The band-gap energy is 2.41 eV for Cd2Hg2Br2S2, 1.48 eV for Pb3Se2Br2, 2.42 eV for CsSnBr0.99Cl2.01 and 2.26 eV for CsSnCl1.5Br1.5.